NbAlCo2 (Fm-3m): Ferromagnetic Curie temperature of unsubstituted Co2NbAl (Ta fraction x = 0); the same source lists 260 K for Co2TaAl, with all Nb replaced by Ta by measurement -> value 383 K
CoPt3 (Pm-3m): Approximate temperature at which the low-field magnetization passes through a maximum in ordered CoPt3 with half of the Co replaced by Mn (Mn0.5Co0.5Pt3); this is a peak in the magnetization-temperature curve, not the Curie point by measurement -> value 60 K
Mn3NiN (Pm-3m, film, 100 nm): Néel temperature (non-collinear antiferromagnetic order, ferrimagnet-like above it) of a (001) film stretched along [001] to c = 3.898 A by biaxial in-plane compression (-0.18%, inferred from c). The unstrained target has a = 3.8805 A and T_N = 235 K by measurement -> value 215 K
V2O3 (R-3c): Néel temperature of incommensurate spin-density-wave antiferromagnetic order in metallic corundum V2-yO3 with V vacancies, y = 0.037 (the vacancies suppress the insulating phase) by measurement -> value 8.4 K
InAs (F-43m, film): Ferromagnetic Curie temperature of InAs with Mn in place of 1.9% of the In by measurement -> value 14 K
Cr2CdS4 (Fd-3m): Curie temperature (second-order transition to ferromagnetic-type order) of CdCr2S4 with 20% of the Cd replaced by Cu, Cd0.8Cu0.2Cr2S4; the value itself, not a shift by measurement -> value 86 K
In2FeS4 (Fd-3m): Temperature of the antiferromagnetic-like transition (below which the magnetisation falls on cooling) in a 5 T field, for spinel FeIn2S3.6Se0.4, that is FeIn2S4 with 10% of its S replaced by Se; the temperature itself, not a shift by measurement -> value 12.4 K
EuS (Fm-3m, film, 5 nm, (001) face): Ferromagnetic Curie temperature of a 5 nm thick (001) EuS film (the source quotes 16.8 K for bulk EuS) by measurement -> value 15.4 K
AlCrCo2 (Fm-3m, polycrystal): Curie temperature (ferromagnetic order; the temperature itself, not a shift) of Co2CrAl with 40% of the Cr replaced by Fe (Co2Cr0.6Fe0.4Al) by measurement -> value 760 K
Eu(CoP)2 (I4/mmm, powder): Neel temperature of the antiferromagnetic (presumably helical) order of Eu in EuCo2P2 with 15% of Co replaced by Ni, down from 67.9 K undoped by measurement -> value 62.45 K
NaCN (Pmmn, powder): Antiferroelectric ordering temperature of the CN dipoles, Immm to Pmmn, with 2% of the Na in NaCN replaced by K (172 K in pure NaCN) by measurement -> value 164 K
CuGeO3 (Pmma): Neel temperature (long-range antiferromagnetic order, coexisting with spin-Peierls dimerization) of CuGeO3 with 1.7% of the Cu replaced by Mg by measurement -> value 2.4 K
Sr2MnClO3 (P4/nmm): Néel temperature of Sr2MnO3Cl, below which the Mn spins of its corrugated MnO2 planes order antiferromagnetically by measurement -> value 80 K
InAs (F-43m, film): Ferromagnetic Curie temperature of InAs with Mn in place of 10.5% of the In by measurement -> value 82 K
CeRuPO (P4/nmm): Neel temperature (pressure-induced antiferromagnetic order) under 2.04 GPa of hydrostatic pressure; at ambient pressure the crystal is ferromagnetic below 14 K by measurement -> value 6.1 K
U(CoGe)2 (I4/mmm): Néel temperature of UCo2Ge2 with 50% of the Co replaced by Cu, down from 175 K without Cu; antiferromagnetic order of uranium moments along c, k = (0,0,1) by measurement -> value 100 K
TbAl2 (Fd-3m): Magnetic ordering temperature at the tricritical point of Y-diluted TbAl2, where the paramagnetic, spin-glass and quasi-ferromagnetic phases meet, at Tb0.27Y0.73Al2 (73% of the Tb replaced by Y); with more Y the order is spin glass by measurement -> value 8.6 K
MnZn3 (Pm-3m): Temperature of the magnetic susceptibility maximum and the accompanying cubic-to-tetragonal transition in Cu3Au-type MnZn3 with 27 at.% Mn. The authors give layered antiferromagnetic order below it only as one possible explanation; later neutron diffraction found that order by measurement -> value 150 K
Sr2Mn3(SbO)2 (I4/mmm, powder): Néel temperature of the Mn(1) sublattice, in the MnO2 planes of Sr2Mn3Sb2O2: antiferromagnetic order within the planes, k = (1/2 1/2 0), with moments in the plane, normal to the spins of the Mn2Sb2 layers by measurement -> value 65 K
SrFeO3 (Pm-3m): Antiferromagnetic ordering (Néel) temperature with half of the Fe in SrFeO3 replaced by Mn (cubic, oxygen-deficient sample) by measurement -> value 140 K
CuGeO3 (Pmma): Spin-Peierls (spin-singlet dimerisation) transition temperature of CuGeO3 with 2.0% of the Cu (not Ge) replaced by Zn; 14.04 K undoped by measurement -> value 11.6 K
MnSb (P63/mmc, polycrystal): Ferromagnetic Curie temperature with 20% of the Mn replaced by Cr, Mn0.8Cr0.2Sb; lowered from 480 K in undoped MnSb made the same way by measurement -> value 450 K
CuGeO3 (Pmma): Spin-Peierls (chain dimerisation) transition temperature with 3% of the Cu replaced by Ni, down from 14.25 K in the undoped crystal; the transition is not seen at 4% Ni or more by measurement -> value 8 K
Ca(FeSb3)4 (Im-3): Curie-Weiss temperature of paramagnetic CaFe4Sb12; positive means the Fe-Fe interactions favour parallel spins. It is not an ordering temperature: no bulk order appears down to 2 K by measurement -> value 45 K